Table 5. Gap of some solids
Material	Eg (eV)
CaAs₃	0.17
SrNi₂As₂	0
YbAs	0
Ga0.878In0.122As0.113Sb0.887	0.58